CsPb2Cl0.93Br4.07 has a 3.88 eV band gap.

Cs3Bi2Br6.75Cl2.25 is known to have a band gap of 2.67 eV.

Eg(Na3Sn2ClF6) = 3.88 eV.

For HgCl2, Eg = 4.4 eV.

Cs2SnCl2.97Br3.03 has a wider band gap (3.59 eV) than Hg3Bi2S2Cl8 (3.26 eV).

CeClO possesses a band gap of 3.05 eV.

What is the band gap of Cs2SnI0.43Cl5.57? It is about 3.32 eV.

Another example is Hg3AsS4Cl, with a band gap of around 2.41 eV.

For NbS2Cl2, Eg = 1.89 eV.